The bandgap in ZnGa2GeN4 amounts to 3.02 eV.

What is the bandgap of Ag5Zn8? It has none, as it is a metal.

Another example is Zn(IO3)2, with a bandgap of 3.9 eV.

Ba1.25Sr0.75ZnWO6 is characterized by a bandgap of 3.34 eV.